| Crystal | $E_g$ (eV) |
|---|---|
| CrAs | 0 |
| GaAs0.4P0.6 | 2.1 |
| CsEuAsS3 | 2.0 |
| La5As2S9Cl3 | 2.87 |